BaTiO3 (R3m, powder, 175 K): Median linear compressibility of rhombohedral BaTiO3 perpendicular to its polar axis, along pseudocubic [1 -2 1], under hydrostatic pressure up to about 2.5 GPa at 175 K (positive means it shortens under pressure) | measured | value 2.71 1/TPa
BaTiO3 (P4mm, powder, along a, 290 K): Linear compressibility of tetragonal BaTiO3 along the a axis, -(1/a)da/dP, median over the tetragonal range (0 to about 2.6 GPa) at 290 K; positive means the axis shortens under hydrostatic pressure (the source's two equal principal axes X2 and X3) | measured | value 1.85 1/TPa
AgC4N3 (Ima2, powder): Linear compressibility along b (the layer stacking axis; Ima2, b about 10.2 A), -dln(b)/dp, under hydrostatic pressure from 0 to 0.615 GPa; positive means that b shortens as pressure rises (uncertainty 20) | measured | value 66 1/TPa
PdSe2 (Pbca, powder): Linear compressibility along the in-plane a axis, -(1/a) da/dP, fitted between 0 and 3.94 GPa of hydrostatic pressure (positive means contraction; uncertainty 0.12 per TPa) | measured | value 0.23 1/TPa
KCdAg3(CN)6 (P312, powder): linear compressibility along a under hydrostatic pressure | measured | value 48 1/TPa
AgC4N3 (Ima2, powder): Area compressibility of the (010) layer plane, -dln(a*c)/dp, under hydrostatic pressure from 0 to 0.615 GPa; negative means that the layers' area grows as pressure rises (uncertainty 0.8) | measured | value -7.5 1/TPa